For FeNi₂Se₄, the bandgap is zero.

How wide is the bandgap in Fe0.17ZrSe2? It's approximately 0.43 eV.

The bandgap of Cs4HgSe4HO0.5 (1.7 eV) is narrower than that of K₂Cd(SeO₃)₂ (4.77 eV).

Another example is thallium arsenic selenide, with a bandgap of about 1.3 eV.

Eg(scandium(III) selenide (Sc₂Se₃)) = 2.13 eV.